Values from experiment

Si (Fd-3m, transverse): Hole mass perpendicular to the stress axis in the light-hole-like split valence band (the top band under compression), in the limit of large uniaxial stress along <111> by measurement -> value 0.369 m_e
FeSi (P213): Effective mass of the holes introduced by replacing 1.5 to 2.5% of the Si in FeSi with Al, from the linear specific-heat term in a free-electron analysis with 8 degenerate valleys (uncertainty 2 m_e; 55 m_e if the degeneracy is ignored) by measurement -> value 14 m_e